BaSe₃
Band gap: 1.6 eV

BaO₃Os
Band gap: 0 eV

BaBrI
Band gap: 5.58 eV

Ba2As1.25Sb0.75S5
Band gap: 1.82 eV

Ba₈Sn₄S₁₅
Band gap: 2.31 eV

BaSrInO₃F
Band gap: 4.08 eV

Ba₂CoWO₆
Band gap: 2.46 eV

BaZr0.96Fe0.04O3
Band gap: 3.4 eV

LiBa₂InS₄
Band gap: 3.05 eV

ZnBaOS
Band gap: 3.9 eV